| Compound | E_g (eV) |
|---|---|
| ZnSb | 0.56 |
| Cu2.10Zn1.02Ge0.77Si0.20Se4 | 1.41 |
| Cu0.7Zn0.3 | 0 |
| Sr2ZnO2Cl2 | 3.66 |
| Mg0.27Zn0.73O | 3.92 |
| Zn2In2O5 | 2.9 |
| ZnP2 (P41212) | 2.21 |
| Zn0.92Cd0.08Se | 2.61 |
| Cd0.9482Zn0.0518Te | 1.54 |
| Zn2InGaO5 | 3.23 |